{"formula": "Ca4Sb2O (I4/mmm)", "source": "experimental", "unit cell": "c = 16.34 Å"}
{"formula": "SnAs (Fm-3m, NaCl-type)", "source": "experimental", "unit cell": "a = 5.73 Å"}
{"formula": "FePt (Fm-3m)", "source": "experimental", "unit cell": "a = 3.82 Å"}
{"formula": "Rb3As7 (P21/c)", "source": "experimental", "unit cell": "33.4 Å³ per atom"}
{"formula": "Cs3MnBr5 (I4/mcm)", "source": "experimental", "unit cell": "a = 9.6 Å, c = 15.57 Å, 39.8 Å³ per atom"}
{"formula": "K2PdC2 (P-3m1, powder, 295 K)", "source": "experimental", "unit cell": "c = 5.29 Å"}
{"formula": "Nb0.051Pt0.949 (Fm-3m)", "source": "experimental", "unit cell": "a = 3.93 Å"}
{"formula": "AgPH8C4S2F6 (P21/c, 296 K)", "source": "experimental", "unit cell": "11.4 Å³ per atom"}
{"formula": "MgCo (Fd-3m)", "source": "experimental", "unit cell": "a = 11.43 Å"}
{"formula": "TbMnO3 (Pnma, powder, orthorhombic distorted perovskite, Pbnm setting, 300 K)", "source": "experimental", "unit cell": "a = 5.3 Å, b = 5.86 Å, c = 7.4 Å"}
{"formula": "C7H3BrO (P-1, 100 K)", "source": "experimental", "unit cell": "11.9 Å³ per atom"}
{"formula": "Sb3Au3F22 (Pc)", "source": "experimental", "unit cell": "14.5 Å³ per atom"}